Going from CuBiSCl₂ to bismuth triiodide, the band gap rises from 1.44 eV to 1.7 eV.

Mg3Sb1.4Bi0.6 possesses a band gap of 0.27 eV.

Take the band gap of Cs3Sb0.96Bi1.04Cl9 to be approximately 2.83 eV.